Laboratory data

Measurements on GeSe (Pnma, surface, (100) face, orthorhombic layered) yield a work function of 4.81 eV.